The bandgap of magnesium metaniobate is about 4.2 eV. It takes 4.48 eV to lift an electron across the bandgap of Lu2SO2. How wide is the bandgap in samarium tantalate? It's 3.68 eV. Bi7O5F11 exhibits a bandgap of approximately 4.05 eV.